| Crystal | E_g (eV) |
|---|---|
| cadmium tetraphosphide (CdP4) | 1.0 |
| SrCd2P2 | 1.29 |
| BaFe2(PO4)2 | 1.5 |
| CeCd3P3 | 0.75 |
| EuCo2P2 | 0 |
| KAg2PS4 | 2.92 |
| Rb6(PS5)(P2S10) | 2.3 |
| Cd4P2Cl3 | 2.21 |
| cadmium phosphorus triselenide (Cd2P2Se6) | 2.28 |
| GaP0.8As0.2 | 2.2 |